The band gap of Na₂Te₃Mo₃O₁₆ (2.95 eV) is narrower than that of NaAl₁₁O₁₇ (6.0 eV). NaBi₃O₄Cl₂ has a wider band gap (3.04 eV) than NaSbS₂ (1.73 eV). For Na₈Mn₂(Ge₂Se₆)₂, the band gap is approximately 1.95 eV. Eg(Na₆Cd₇S₁₀) = 2.62 eV.